Experimental results

GdCuZnAs2 (P-3m1) by measurement -> unit cell a = 4.122 Å, c = 6.726 Å